It takes 6.46 eV to lift an electron across the bandgap of Cs2NaLu0.995Ce0.005Br6.

LuRhO₃ is characterized by a bandgap of 2.2 eV.

LuAl₃ is metallic, so its bandgap is 0 eV.

LiLuF₄ exhibits a bandgap of approximately 11.0 eV.